Pd is a metallic conductor, and has no energy gap.

PdAuScAl has an energy gap of 0 eV. It is a metal.

Take the energy gap of Li₂PdO₃ to be 2.29 eV.

CePd₂Al is a metallic conductor, and has no energy gap.

PdP₂ exhibits an energy gap of approximately 0.65 eV.

UPdSn is metallic, so its energy gap is 0 eV.